Table 3. Band gap of some solids
Material	$E_g$ (eV)
CuIn5Se8	1.32
Cu1.97Zn0.98Ge0.09Si0.93Se4	2.04
Hg2GeSe4	1.17
AgBiSeO	0.95
NaInS1.5Se0.5	2.89
Sr2ZnCu2(SeO)2	2.16